Bandgap
- Rb2TeBr6: 2.19 eV
- RbAu(IO3)4: 2.5 eV
- RbPAuSe3: 1.95 eV
- Rb6(PS5)(P2S10): 2.3 eV
- RbCu2VS4: 1.45 eV
- Rb0.25WO3: 0 eV